UPdSb is a metal (E_g = 0 eV).

Pd₃Sn₂ has a bandgap of 0 eV. It is a metal.

For SrPd₂As₂, the bandgap is zero.

What is the bandgap of Pd₅B₂? It has none, as it is a metal.

What is the bandgap of Ce₂PdIn₈? It has none, as it is a metal.

Pd₂YSn has no bandgap: it is a metal.